The forbidden gap is 1.73 eV for Sn2P2Se6, 0 eV for LiSn, 2.75 eV for Bi2Sn2O7 and 1.55 eV for Sn2SbS1.5Se0.5I3.